Table 4. Band gap of some solids
Material	E_g (eV)
Ba8Si46	0
trimanganese silicide (Mn3Si)	0
Sr2Si5N8	4.68
YbPd2Si2	0
CePtSi2	0
silicon dioxide	9.0